The band gap in AgCrSe2 amounts to around 0.5 eV. Take the band gap of TbCrO3 to be 3.27 eV. MnCr2O4 is characterized by a band gap of 2.5 eV. What is the band gap of CrO3? It is 2.0 eV.